Cs2SnI2Cl2
Forbidden gap: 2.62 eV

CsBa2SnS4Cl
Forbidden gap: 2.6 eV

Cs2Sn0.25Ti0.75Br6
Forbidden gap: 1.81 eV

Cs2MgSn3Se8
Forbidden gap: 1.92 eV

CsMgCl3
Forbidden gap: 8.5 eV

Cs2BiAgBr6
Forbidden gap: 2.19 eV

Cs2LiYCl6
Forbidden gap: 7.5 eV

CsMgI3
Forbidden gap: 4.8 eV

Cs2Mo12Se14
Forbidden gap: 0 eV

CsCl
Forbidden gap: 8.3 eV